tungsten(VI) oxide (WO3)
Band gap: 2.7 eV

xenon (Xe)
Band gap: 9.3 eV

Rh5Y
Band gap: 0 eV

Y4Ti(SeO)4
Band gap: 0.32 eV

YNiBC
Band gap: 0 eV

YCuOSe
Band gap: 2.58 eV

IrSiY
Band gap: 0 eV

Ir2Y3
Band gap: 0 eV

YCrB4
Band gap: 0.2 eV

yttrium dicarbide
Band gap: 0 eV